NaSnAs possesses an energy gap of 0.65 eV. The energy gap of U2SnRh2 is 0 eV, as it is metallic. SnBi2S4 has a 0.54 eV energy gap. SnIn4S8 is characterized by an energy gap of 2.0 eV.